Eg(C₇H₈N₂O₂) = 2.49 eV.

What is the gap of Bi₂GaNbO₇? It is 2.75 eV.

Ba₂InO₃F is a wide-gap material with a gap of around 4.28 eV.

Ti0.95Zr0.05O2 is a semiconductor. Its gap is 2.81 eV.

For LaBi₂ClO₄, the gap is 2.79 eV.

Consider Ca₄Bi₆O₁₃, which has a gap of about 2.82 eV.